$E_g$(UFe4P12) = 0.05 eV. The valence and conduction bands of In2FeS4 are separated by approximately 1.38 eV.